| Crystal | $E_g$ (eV) |
|---|---|
| CdAlInS4 | 3.2 |
| ErMo6S8 | 0 |
| NiS2 | 0.27 |
| CuInS1.2Se0.8 | 1.16 |
| SrFBiS2 | 1.07 |
| RhAsS | 1.2 |
| Zn0.05Cd0.95S | 2.48 |
| CuBiS2 | 1.65 |
| AgGaGeS4 | 2.8 |
| Cu2HgSnS4 | 0.9 |